For UCu2Sn, the band gap is zero. Cs2SnI5.28Cl0.72 has a band gap of 1.38 eV. Cs2SnCl2.97Br3.03 has a 3.59 eV band gap. What is the band gap of YbNiSn? It has none, as it is a metal. BaGa2SnSe6 is a semiconductor with a band gap of around 1.95 eV. Eg(BaSnS2) = 2.4 eV.